For distrontium titanate, E_g = 3.52 eV.

E_g(Sr4Ta2O9) = 4.81 eV.

SrPt2As2 is metallic, so its bandgap is 0 eV.

Strontium pyroantimonate (Sr2Sb2O7)'s bandgap is around 4.0 eV.

Take the bandgap of Sr2GeSe4 to be around 2.0 eV.

SrSn(PO4)2 has a bandgap of approximately 3.76 eV.